Table 7. Gap of some solids
Material	Eg (eV)
potassium hexaiodoplatinate	1.36
Pt5Th	0
BaPt4Ge12	0
CePt2Si2	0
cesium hexaiodoplatinate	1.3
SrPtGe3	0